BaRu₄Sb₁₂ is a metal ($E_g$ = 0 eV). BaGa₂Sb₂ has a 0.35 eV band gap. The conduction band of Ba0.4Sr0.6Nb2O6 lies 3.35 eV above its valence band. What is the band gap of BaPtP? It has none, as it is a metal. BaGdCuSe₃ is a semiconductor. Its band gap is approximately 1.96 eV. What is the band gap of BaTeO₃ (P21/m)? It is 3.7 eV. The valence and conduction bands of Cu₂BaGeS₄ are separated by 2.49 eV. $E_g$(BaCu₃InS₄) = 2.02 eV. Going from Cu₂BaSnSeS₃ to BaLa₂ZnO₅, the band gap rises from 1.8 eV to 4.7 eV.